Consider ZrSSe, which has a band gap of about 1.46 eV.

How wide is the band gap in LaFS0.11Se0.89? It's 2.23 eV.